Table 3. Band-gap energy of some solids
Material	Eg (eV)
LiLu(MoO4)2	3.58
Lu0.5Ho0.5VO4	3.68
Bi0.6Dy0.4VO4	2.62
LaGdCuO4	1.8